For NaYbO2, the band gap is 4.5 eV. With a band gap of 4.9 eV, YbNbO4 is a wide-gap material. YbPdCu4 is a metallic conductor, and has no band gap. YbNi4P2 is metallic, so its band gap is 0 eV. The conduction band of Yb2O3 lies approximately 4.9 eV above its valence band. The accepted value for the band gap of YbV2BiO8 is 2.6 eV. Take the band gap of YbMnO3 to be 1.35 eV. What is the band gap of Yb2S3? It is 2.38 eV. YbPd has a band gap of 0 eV. It is a metal. YbCu2Ge2 is a metal, with no band gap.